Nb2Be17 is a metal (E_g = 0 eV).

NaInS1.5Se0.5 possesses a gap of around 2.89 eV.